Ti0.95Sb0.05O2 is a wide-gap material with a forbidden gap of around 3.1 eV. Titanium arsenide (TiAs) is a metal, with no forbidden gap. Thorium has a forbidden gap of 0 eV. It is a metal. The forbidden gap of PdTh2 is 0 eV, as it is metallic.